Reported measurements

ScPd2Sn (Fm-3m, polycrystal) | lab-measured | unit cell a = 6.502 Å